[experimental] RbMnF3 (Pm-3m, in a G-type pattern, at low temperature): magnetic order = antiferromagnetic
[experimental] SrRu2O6 (P-31m, powder, layered hexagonal, Ru honeycomb): magnetic order = antiferromagnetic
[experimental] ErSi2Ni (Cmcm, of the Er moments, by magnetic measurements, on a polycrystal, at low temperature, for Er): magnetic order = antiferromagnetic
[experimental] Pu2O3 (P-3m1, at low temperature): magnetic order = antiferromagnetic